The band gap is 0 eV for YV2Al20, 0.17 eV for GaV4Se8, 2.15 eV for LiVCuO4, 1.75 eV for Mn2V2O7, 3.79 eV for HoVO4, 2.66 eV for DyV2BiO8, 0 eV for V11Ge8, 2.62 eV for TbV2BiO8, 3.66 eV for Lu0.5Yb0.5VO4 and 0 eV for V3Au.